composition	Néel temperature (lab-measured) [K]
HoNi2P2 (I4/mmm, give or take 0.4, of the Ho moments, by neutron diffraction, on a powder, for Ho)	2.5
Fe(NCS)2 (C2/m, by magnetic susceptibility, on a powder)	78
Na2MnGe2Se6 (I4/mcm)	11
C2GdNi (Amm2, roughly, of the Gd moments, by electrical resistivity, on a polycrystal, for Gd)	20
FeClO (Pmmn, by diffraction, susceptibility and heat capacity)	81
Ba2MnWO6 (Fm-3m, give or take 1, by magnetic susceptibility, on a powder)	8
Ba5Cr5O14 (P-3m1, though a fit to neutron diffraction gives 263 K, by magnetic susceptibility, on a polycrystal)	250
YbBi2IO4 (P4/mmm, by heat capacity, on a powder)	0.21
BaYCo2O5 (P4/mmm, roughly, from the magnetic susceptibility, on a powder)	330
ErCuSi (P63/mmc)	7
Fe2Mo3O8 (P63mc, roughly, of the Fe moments, by dilatometry, on a single crystal, for Fe)	60
La2Ni7 (P63/mmc, into an incommensurate phase, by neutron diffraction, on a single crystal)	62
UO2 (Fm-3m)	31
MnCO3 (R-3c, by adiabatic calorimetry, on natural crystals)	34
CuI2O6 (P21, by magnetic susceptibility, on a powder)	8
Ce2Ge5Rh3 (Ibam, by magnetic susceptibility, on a polycrystal)	5.5
HgCr2O4 (Fd-3m, on a polycrystal)	5.8
PdSb2Tb (P4/nmm, by neutron diffraction, on a powder)	11
Co4Nb2O9 (P-3c1, by magnetic susceptibility, on a single crystal)	27
EuC6 (P63/mmc)	42
CeAuAl3 (I4mm, by heat capacity, on a polycrystal)	1.3
CaMnBi2 (P4/nmm, by neutron diffraction, on a single crystal)	264
Eu2O7Ru2 (Fd-3m, roughly, of the Ru moments, by magnetic susceptibility, on a powder, for Ru)	118
Fe2GdSi2 (I4/mmm, of the Gd moments, by Mössbauer spectroscopy and magnetisation, for Gd)	8